| Compound | E_g (eV) |
|---|---|
| TlPbI₃ | 2.3 |
| Cd₂P₃I | 1.74 |